Li₂BaSiSe₄
Bandgap: 2.47 eV

HgIn₂Se₄
Bandgap: 1.45 eV

ZnAl₂Se₄
Bandgap: 3.5 eV

Pb0.83Sn0.17Se
Bandgap: 0.11 eV

Cu₂OSeO₃
Bandgap: 2.5 eV

HfSe₃
Bandgap: 1.02 eV